Some typical values of the bandgap are 2.4 eV for K2Hg3Sn2S8, 1.6 eV for KBiFe2O5, 3.57 eV for KTaO3 (perovskite), 2.26 eV for K2Cd3Te4, 1.93 eV for K2Cd2Te3, 5.4 eV for KSc(SeO3)2, 1.71 eV for K2ZnSn2Se6, 1.8 eV for K7NbAs4, 2.55 eV for K2PdC2 and 2.35 eV for (K3I)SmB12(GaS4)3.